Nb₃Cl₈ possesses a bandgap of about 1.12 eV.

Nb₂Se₃ has no bandgap: it is a metal.

The bandgap of Ti₇₅Nb₂₅ is 0 eV, as it is metallic.

Another example is Lu₃NbO₇, with a bandgap of 3.8 eV.